Table 9. Band-gap energy of some solids
Material	E_g (eV)
AlN	6.2
NdHfO2N	3.4
CaMgZnN2	2.45
NiC2(SN)2	2.5